For RbNdTa2O7, E_g = 4.54 eV.

Consider RbTaN2, which has a gap of about 2.5 eV.